Table 5. Band gap of some solids
Material	E_g (eV)
Cd4P2Cl3	2.21
Y2C2Cl2	0
Rb2TeCl6	2.38
CuTe2Cl	1.2
SrCl2	7.5
Cs2SnCl4.25Br1.75	3.77